What is the energy gap of ScV0.6P0.4O4? It is about 3.2 eV. The energy gap of ZnSc2Se4 is about 1.35 eV.